Band gap
- SmTaO₄: 3.68 eV
- SrAl₁₂O₁₉: 7.6 eV
- Co(IO₃)₂: 3.7 eV
- BaIn₂O₄: 2.8 eV
- Li₂CuMo₂O₈: 1.54 eV
- BiCoO₃: 1.7 eV
- K₄Nb₆O₁₇: 3.3 eV
- Sr₂ScO₃F: 5.38 eV
- V₂PO₅: 0.48 eV
- Ti0.995Cu0.005O2: 3.17 eV